The bandgap is 0 eV for Sr4Sc2O6Ni2P2, 0 eV for thorium monophosphide, 0 eV for Mn3P and 0.45 eV for PdPAs.